Experimental results

- CdVO3 (Pnma): magnetic order (measured) none
- Na2OsO4 (P-62m, by magnetic measurements): magnetic order (measured) none
- Cr2ErSi2 (I4/mmm, of the Er moments, by neutron diffraction, for Er): magnetic order (measured) ferromagnetic
- UGa5Ni (P4/mmm, of the U moments, by neutron diffraction, at low temperature, for U): magnetic order (measured) antiferromagnetic
- USn3 (Pm-3m): magnetic order (measured) none
- Sr2FeMoO6 (I4/mmm, with small Mo moments opposite to those of Fe, by neutron diffraction, on a powder): magnetic order (measured) ferrimagnetic
- NdRhSn (P-62m, by neutron diffraction, on a single crystal, at low temperature): magnetic order (measured) ferromagnetic
- HoSnPt (P-62m, a spiral with k = (0.352, 0, 0.464), by neutron diffraction, at low temperature): magnetic order (measured) antiferromagnetic
- VPt3 (Pm-3m, at 4.2 K, by magnetisation measurements): magnetic order (measured) ferromagnetic
- CaCo4Cu3O12 (Im-3, a paramagnetic metal): magnetic order (measured) none
- EuZn2Sb2 (P-3m1, trigonal CaAl2Si2 type): magnetic order (measured) antiferromagnetic
- HoInPt (P-62m, by neutron diffraction, on a single crystal, at low temperature): magnetic order (measured) ferromagnetic